E_g(LaYbS₃) = 1.6 eV. The accepted value for the bandgap of YbMnO₃ is around 1.35 eV. For Yb, the bandgap is zero. With a bandgap of 4.9 eV, Yb₂O₃ is a wide-gap material.